Values from experiment

composition, source, value [muB]
"La(MnGe)2 (I4/mmm, 2 K): Approximate ferromagnetic component (in the (001) plane) of the canted ordered Mn moment at 2 K in LaMn1.5Fe0.5Ge2, with 25% of the Mn replaced by Fe", experimental, 1.1
"Co (Fm-3m, film): Spin moment per Co atom in L1_0-ordered CoPt, the stack of one Co plane and one Pt plane alternating along [001] (n = 1)", experimental, 1.75
"FePd3 (Pm-3m): Ordered magnetic moment on one Fe atom of Pd3Fe in the chemically disordered fcc phase (A1, Fm-3m); the L12-ordered (Pm-3m) phase has 3.100 muB in the same table", experimental, 2.98
"La2Fe2S2O3 (I4/mmm, powder, 1.8 K): Ordered moment per Fe atom at 1.8 K in the antiferromagnetic state, fitted with the non-collinear 2k structure (k = (1/2,0,1/2) and (0,1/2,1/2), moments in the plane along the Fe-O bonds)", experimental, 3.3
"Cr (Im-3m): Localized moment per Fe atom dissolved in antiferromagnetic Cr at low temperature, from high-field magnetization of Cr-rich Cr-Fe alloys", experimental, 1.5
"SrFeO3 (Pm-3m, 2 K): Ordered magnetic moment per Fe atom in the zero-field helical state of cubic SrFeO3 (propagation vector along [111]) at 2 K", experimental, 2.96
"EuO (Fm-3m, film): Saturation moment per Eu of a fully relaxed (zero strain) 170 nm (001) EuO film, the reference for a 10 nm film under +1.0% biaxial tensile strain on the same substrate", experimental, 6.6
"La(MnGe)2 (I4/mmm, 2 K): Ferromagnetic component (35 degrees from c, uncertainty 0.24 muB) of the canted ordered Mn moment at 2 K in LaMn1.625Fe0.375Ge2, with 18.75% of the Mn replaced by Fe", experimental, 1.77
"Al(FeB)2 (Cmmm, 5 K): Saturation moment at 5 K per transition-metal atom (Fe/Mn average) with Mn on 31% of the Fe sites; 1.22 muB without Mn", experimental, 0.71
"La2Co2Se2O3 (I4/mmm, powder, 10 K): Ordered magnetic moment per Co atom at 10 K in the noncollinear antiferromagnetic state of La2Co2O3Se2 (propagation vector (1/2, 1/2, 0), nearest-neighbour Co moments in the plane and at right angles to each other)", experimental, 3.5
Mn3Sn (P63/mmc): Ordered moment per Mn atom in the non-collinear inverse triangular (120°) antiferromagnetic state, experimental, 3
"Mn5Si3 (P63/mcm, powder, 20 K): Magnitude of the ordered moment at 20 K on the first of two magnetically distinct 4d chain sites (site average, about 76% Fe and 23% Mn) in antiferromagnetic Mn3Fe2Si3, with 40% of Mn replaced by Fe", experimental, 0.89
"Sr2FeClO3 (P4/nmm, powder, 4 K): Ordered moment per Fe atom at 4 K in the antiferromagnetic state of Sr2FeO3Cl, in which neighbouring spins within each Fe plane are antiparallel (k = (1/2 1/2 0)) and lie in the basal plane", experimental, 3.929
CrTe2 (P-3m1): Measured magnetic moment per CrTe2 formula unit in the ferromagnetic state (all Cr spins parallel) of bulk 1T-CrTe2, experimental, 1.7
"Fe (Im-3m, polycrystal): Local magnetic moment on a substitutional Cr atom in bcc Fe, at the low-Cr end of a series spanning 3 to 15 at.% Cr, by neutron diffuse scattering; negative means antiparallel to the Fe moments", experimental, -1.14